Measured properties

formula, source, Néel temperature [K]
"Ni12P7Tb2 (P-6, of the Tb moments, by magnetometry and neutron diffraction, on a powder, for Tb)", measured, 12.5
Cu4MnSn (F-43m), measured, 110
"PuPd3 (Pm-3m, from the heat capacity, on a polycrystal)", measured, 24.4
"Eu5Sn2As6 (Pbam, the upper of two close transitions, from the heat capacity, on a single crystal)", measured, 10.3
"CeMg2Cu9 (P63/mmc, by specific heat, on a polycrystal)", measured, 2.5
"GdSi (Pnma, roughly, the upper of two close transitions, by magnetisation measurements, on a single crystal)", measured, 54.3
"HoMnO3 (Pnma, roughly, of the Mn moments, from the dielectric constant, on a polycrystal, for Mn)", measured, 42
"CoHoSn (Pnma, of the Ho moments, by magnetic measurements, for Ho)", measured, 7.8
"CeHRuSi (P4/nmm, of the Ce moments, the upper of two magnetic transitions, by magnetisation and specific heat, for Ce)", measured, 7.5
"PtPu (Cmcm, with ferromagnetic or perhaps ferrimagnetic order below 19 K)", measured, 44
Fe3H6KO14S2 (R-3m), measured, 65
"CeGa3Pd (Cmcm, give or take 0.5, by magnetic susceptibility)", measured, 5.1